KSr4B3O9
Energy gap: 3.91 eV

CaTa4O11
Energy gap: 4.4 eV

TiOCl
Energy gap: 1.8 eV

Pb5Ge3O11
Energy gap: 3.2 eV